| Material | $E_g$ (eV) |
|---|---|
| CsSn0.28Ge0.72Br3 | 2.3 |
| chromium(III) bromide | 1.48 |
| lithium bromide | 7.6 |
| Pb2.8SBr1.8I1.9 | 2.29 |